V₃Pb is a metal (E_g = 0 eV). Another example is manganese(II) metavanadate (MnV₂O₆), with an energy gap of 1.31 eV.